Cr₂AlC
Gap: 0 eV

K₂Cr₃As₃
Gap: 0 eV

CrSi
Gap: 0 eV

Ba₂Cr₄GeSe₁₀
Gap: 0.64 eV

Cr₃Os
Gap: 0 eV

Cr₂GaC
Gap: 0 eV

CrCl₃
Gap: 3.0 eV

Cr₃B₂
Gap: 0 eV

HoCrO₃
Gap: 3.29 eV

Cr
Gap: 0 eV